The conduction band of LiLuF₄ lies 11.0 eV above its valence band.

Eg(SrFBiS₂) = 1.07 eV.

The band gap of ThNF is 3.0 eV.

How wide is the band gap in PbClF? It's 5.2 eV.

Take the band gap of AgF₂ to be approximately 2.2 eV.

The conduction band of NaF lies 11.5 eV above its valence band.

LaS0.813Se0.187F and BaMgF₄ have band gaps of 2.53 and 9.5 eV, respectively.

K₃WO₃F₃ is characterized by a band gap of approximately 4.3 eV.

For TaO₂F, Eg = 4.1 eV.